Energy gap
- Nb3Au: 0 eV
- AuZn3: 0 eV
- UAu2Si2: 0 eV
- BeAu: 0 eV
- Au: 0 eV
- Au5Sn: 0 eV